It takes around 0.3 eV to lift an electron across the gap of Bi₂Te₂Se. BiOBr is a semiconductor whose gap is about 2.75 eV. Another example is Bi₄O₅I₂, with a gap of approximately 2.18 eV. Going from LaBiSSeO to AgBiI₄, the gap rises from 0.5 eV to 1.72 eV. The gap in Cs3Sb0.96Bi1.04Cl9 amounts to approximately 2.83 eV.